[measured] MgB2 (P6/mmm, powder): Mode Grüneisen parameter K0 dln(frequency)/dP (+/- 0.3, with K0 = 155 GPa) of the broad 620 cm-1 Raman band of MgB2 assigned to the E2g mode, under hydrostatic compression (not biaxial strain) up to 15 GPa at room temperature; positive means that it stiffens on compression: value = 2.9 1 (mode Grüneisen parameter)